Some typical values of the band gap are 3.0 eV for AgI (wurtzite), 2.5 eV for silver carbonate, 1.7 eV for AgRhO₂ and 1.2 eV for silver(I) oxide (Ag₂O).